SrMg3SiN4 exhibits a band gap of 3.9 eV.

EuCo2Si2 is metallic, so its band gap is 0 eV.

B6Si ($E_g$ = 0.5 eV) is a semiconductor.

For Cu2SiS3, $E_g$ = 2.56 eV.

SiP2 has a band gap of about 2.0 eV.

Cu2ZnSiSe4 is known to have a band gap of 2.2 eV.